Reported measurements

In the laboratory, NbN (Fm-3m, film, 295 K) shows a plasma energy of 7.2 eV.

In the laboratory, LuB12 (Fm-3m) shows a plasma energy of 4.9 eV.

In the laboratory, SrFe2As2 (I4/mmm, in the basal plane) shows a plasma energy of 1.7 eV.

In the laboratory, TaC (Fm-3m) shows a plasma energy of 7.9 eV.

In the laboratory, Ag (Fm-3m, from infrared optical properties) shows a plasma energy of 9 eV.

According to lab measurements, Mo (Im-3m) has a plasma energy of 7.5 eV.